Table 3. Band gap of some solids
Material	E_g (eV)
BaAlBO₃F₂	7.52
Ba1.764H2.529I	3.1
Ba₈Si₄₆	0
BaIrO₃	0.15
Ba₈Al₂IrO₁₄	0.7
BaGdCuSe₃	1.96